Task: give the experimental result for AlCu (C2/m).
Answer: Young's modulus 155 GPa